Table 6. Band gap of some solids
Material	E_g (eV)
BaHf0.365Zr0.635S3	1.89
KSbS2	1.67
Ga4SnS7	3.1
ZnS0.5Te0.5	2.36